YB₂Ru₃ has no bandgap: it is a metal.

YCrB₄ has a 0.2 eV bandgap.

Ba₂Ca(BO₂)₆ exhibits a bandgap of 6.97 eV.

What is the bandgap of LaNi₁₂B₆? It has none, as it is a metal.

E_g(B₁₂As₂) = 3.47 eV.

Cr₃B₂ is metallic, so its bandgap is 0 eV.